Some typical values of the energy gap are 0.32 eV for PbBi₂Se₄, 2.49 eV for Cs3Bi1.34Sb0.66Br9, 0.89 eV for Sr3.00N0.97O0.050Bi1.060 and 1.2 eV for BiMn₂O₅.